Table 3. Gap of some solids
Material	E_g (eV)
thallium bismuth disulfide (TlBiS2)	0.4
EuV2BiO8	2.64
Bi3Te	0
Cs4Cd(BiCl6)2	3.2
NaBi(WO4)2	3.47
Bi0.3Sb1.7Te3	0.2